| Compound | Band gap (eV) |
|---|---|
| Cs2MnP2Se6 | 2.19 |
| Cs3Bi2Br4.44I4.56 | 2.13 |